Reported measurements

By experiment, one obtains for YH2 (Fm-3m) a unit cell of a = 5.245 Å, 12.02 Å³ per atom.

Measurements on GdN (Fm-3m) yield a unit cell of a = 4.974 Å.

Measurements on RbC2N3 (Pbcm) yield a unit cell of a = 8.561 Å, b = 6.617 Å, c = 7.651 Å, 18.06 Å³ per atom.

Measurements on ZnCu2Ni (P4/mmm) yield a unit cell of a = 3.635 Å, c = 3.635 Å.

Measurements on LaCuS0.25Se0.75O (P4/nmm) yield a unit cell of a = 4.052 Å, c = 8.733 Å.

By experiment, one obtains for BaBi12Mo5O34 (P2/c, 298 K) a unit cell of 15.81 Å³ per atom.

By experiment, one obtains for Cs(Bi2Te3)2 (C2/m, 293 K) a unit cell of a = 51.92 Å, b = 4.402 Å, c = 14.512 Å.

By experiment, one obtains for Ba0.85Ca0.15Ti0.9Zr0.1O3 (P4mm, tetragonal perovskite) a unit cell of a = 4 Å, c = 4.017 Å.

Measurements on CsPbBr3 (Pnma, powder) yield a unit cell of c = 8.206 Å.

By experiment, one obtains for Pr2MnNiO6 (P21/c) a unit cell of a = 5.445 Å, b = 5.47 Å.

Measurements on Ba2CoMoO6 (Fm-3m) yield a unit cell of a = 8.086 Å, 13.22 Å³ per atom.

By experiment, one obtains for ScGaMgO4 (R-3m) a unit cell of a = 3.27 Å, c = 25.62 Å.